UMn2 is metallic, so its band gap is 0 eV. For UGe3, the band gap is zero. URhGa is a metal (Eg = 0 eV). What is the band gap of UCuSn? It has none, as it is a metal. For UCoGe, the band gap is zero. UGa2 is metallic, so its band gap is 0 eV. Uranium (U) has no band gap: it is a metal. UNi2Ge2 is a metal, with no band gap. Ni2SnU2 has no band gap: it is a metal. The band gap of U3Bi4Ni3 is around 0.1 eV.